Ba2InO3F (Eg = 4.28 eV) is a wide-gap material. The band gap in In2FeS3.6Se0.4 amounts to approximately 1.33 eV. Mg2In is a metal (Eg = 0 eV). YInO3 is a wide-gap material with a band gap of 3.8 eV. The band gap is 2.02 eV in BaCu3InS4, against 1.35 eV in In2Se3 (R3m). The accepted value for the band gap of LiBa2InS4 is 3.05 eV. The band gap of LiInO2 is around 4.0 eV. CuGa0.25In0.75Se2's band gap is 1.13 eV. The conduction band of In8S2.82Te12.18 lies around 1.12 eV above its valence band.